The band gap in Mn2O3 amounts to 0.45 eV. Another example is MnV2O6, with a band gap of about 1.31 eV. PdMn is a metal, with no band gap. TbMn2O5's band gap is about 1.4 eV. Another example is Cu2MnSnSe4, with a band gap of 0.88 eV. NiMnSb has no band gap: it is a metal.